| compound | value [muB per Mn atom], measured |
|---|---|
| Mn3ZnC (Pm-3m, powder): Ordered moment per Mn atom in the non-collinear, antiferromagnetically coupled Mn layers of the low-temperature ferrimagnetic state of Mn3ZnC | 2.7 |